Reported measurements

## SrTiO3 (Pm-3m, powder): Upper bound on the solid solubility of Mg on the Sr site of SrTiO3 ceramics: single-phase Sr1-xMgxTiO3 forms only for x below this value
Measured results
value: 1 % of Sr sites